{"formula": "Li2MnO3 (C2/m, powder): Activation energy for short-range Li+ jumps in nearly stoichiometric Li2MnO3, from muon spin relaxation; a migration barrier, which the quoting paper assigns to hops of single Li vacancies, not a vacancy formation energy", "source": "measured", "value [eV]": 0.156}
{"formula": "Na (Im-3m): Formation energy of a single Na vacancy in bcc sodium (positive = energy cost to create it), from the equilibrium vacancy concentration between 60 and about 90 degC; uncertainty 0.05 eV", "source": "measured", "value [eV]": 0.45}
{"formula": "InP (F-43m): Height above the valence-band maximum of a Co-related hole trap in dilute Co-doped InP, assigned by the authors to either Co4+/Co3+ or a Co complex", "source": "measured", "value [eV]": 0.3}
{"formula": "SiC (P63mc, 4-layer polytype): Height above the valence band maximum of the hole trap Ci6, which appears in p-type 4H-SiC after Cl implantation (700 keV, 5e9 cm-2) and annealing at 1700-1800 degC. The authors find Cl involvement plausible but unproven, possibly as interstitial Cl", "source": "measured", "value [eV]": 0.97}
{"formula": "GaP (F-43m): Ionisation energy of the shallow acceptor formed by dilute Be on a Ga site in GaP, measured upward from the valence-band maximum", "source": "measured", "value [eV]": 0.0566}
{"formula": "YVO4 (I41/amd): Drop in the band gap of YVO4 when zircon (I41/amd) turns into scheelite (I41/a) at about 7.4 GPa (zircon minus scheelite, both at the transition pressure; positive means scheelite has the smaller gap)", "source": "measured", "value [eV]": 1.05}
{"formula": "UO2 (Fm-3m): Migration energy (barrier for one jump, not a formation energy) of a uranium interstitial in UO2; experimental value quoted from earlier work", "source": "measured", "value [eV]": 2}
{"formula": "GaSe (P-6m2, 295 K): Height above the valence band maximum of the shallower level assigned to the gallium vacancy (first charge state), from a sub-gap optical absorption threshold at 295 K in electron-irradiated GaSe", "source": "measured", "value [eV]": 0.23}
{"formula": "ZnS (F-43m): Zn vacancy in ZnS: peak photon energy of the yellow-green emission in which an electron is captured by the singly negative vacancy (V_Zn- + e- -> V_Zn2-). An optical transition energy that includes lattice relaxation, not a thermodynamic level or a change of the host gap", "source": "measured", "value [eV]": 2.18}
{"formula": "BN (F-43m): Photon energy of the BN-1 in-gap emission line that electron irradiation creates in cubic BN; the centre is thought most probably to include a boron interstitial (tentative assignment, by analogy with diamond). An optical transition energy, not a level measured from a band edge", "source": "measured", "value [eV]": 3.29}
{"formula": "LiCl (Fm-3m): Photon energy of the absorption peak of the F centre (neutral Cl vacancy) in LiCl assigned to excitation from its bound 1s level up to a conduction band critical point along the Lambda line", "source": "measured", "value [eV]": 5}
{"formula": "Pd (Fm-3m, surface, (111) face, fcc): work function change (increase) for the (sqrt3 x sqrt3)R30 CO structure, coverage 1/3, relative to clean surface", "source": "measured", "value [eV]": 0.65}
{"formula": "GaAs (F-43m, film): Bowing parameter b of the direct band gap of BxGa1-xAs (B on Ga sites, x up to 0.177), in Eg = x Eg(BAs) + (1-x) Eg(GaAs) - b x(1-x), fitted to measured, strain-corrected gaps; positive means that the gap lies below the straight line between the direct gaps of GaAs and BAs", "source": "measured", "value [eV]": 3.6}
{"formula": "Na (Im-3m): Experimental formation energy of a single Na vacancy in bcc sodium (positive = energy cost to create it)", "source": "measured", "value [eV]": 0.36}
{"formula": "Co (P63/mmc, surface, (0001) face, hcp, 100 K): work function increase upon CO adsorption, earlier experiment", "source": "measured", "value [eV]": 0.65}
{"formula": "BaF2 (Fm-3m): Formation enthalpy of one anion Frenkel pair in BaF2 (a fluorine vacancy plus a separated fluorine interstitial, per pair; positive is an energy cost)", "source": "measured", "value [eV]": 1.81}
{"formula": "KBe2BO3F2 (R-3c): Experimental optical band gap of the R32 polymorph of KBe2BO3F2 (the R32 phase's own value, not a change from R-3c)", "source": "measured", "value [eV]": 8.3}
{"formula": "AlN (P63mc, film, 300 K): Band-gap bowing parameter b of wurtzite Al(1-x)Ga(x)N over the whole range x = 0 to 1, with Eg = (1-x)Eg(AlN) + x Eg(GaN) - b x(1-x); positive b means the gap lies below the straight line (uncertainty 0.2 eV)", "source": "measured", "value [eV]": 1.3}
{"formula": "C (Fd-3m): Threshold photon energy of the higher of the two complementary photoionisation transitions of dilute substitutional Ni in diamond, which restores Ni(-) and is read as the height of the (-/0) acceptor level above the valence band maximum (the other threshold is 2.5 eV)", "source": "measured", "value [eV]": 3}
{"formula": "InSb (F-43m): Band-gap bowing parameter b of zinc-blende InSb(1-x)P(x), with Eg = (1-x)Eg(InSb) + x Eg(InP) - b x(1-x); positive b means the gap lies below the linear interpolation. Uncertainty 0.08 eV, the same at 10 and 300 K", "source": "measured", "value [eV]": 1.52}
{"formula": "LaScO3 (Pnma, powder): Apparent activation energy of oxygen diffusion in LaScO3 whose oxygen vacancies (nominally 0.02 per formula unit, doubly ionised) are created by replacing 4% of La with Sr; a vacancy transport energy, not a formation energy", "source": "measured", "value [eV]": 1.3}
{"formula": "GaSe (P63/mmc, nanostructure, 8 layers): Depth below the conduction band minimum (positive is deeper in the gap) of the donor level attributed to Si on a Ga site in 8-layer Si-doped GaSe; approximate average of three capacitance techniques that span 0.18 to 0.31 eV, at about 1e20 Si per cm3", "source": "measured", "value [eV]": 0.25}
{"formula": "SbSI (Pnma): Change in the Urbach-rule characteristic gap E0 of the absorption edge across the ferroelectric transition of SbSI: polar Pna21 phase at 278 K minus non-polar phase at 295 K (positive means wider in the polar phase; uncertainty 0.02 eV)", "source": "measured", "value [eV]": 0.12}
{"formula": "GaCuS2 (I-42d, film): Photon energy of the Fe-induced sub-gap (intermediate-band) optical absorption in CuGa1-xFexS2 films at x = 0.025; the undoped film's direct gap is 2.43 eV", "source": "measured", "value [eV]": 1.82}